GdAl3(BO3)4 ($E_g$ = 7.08 eV) is an insulator. Ca2NiOsO6 exhibits a band gap of approximately 0.33 eV.